Na2Ta4O11 exhibits a band gap of 4.3 eV.

Ta3Rh has no band gap: it is a metal.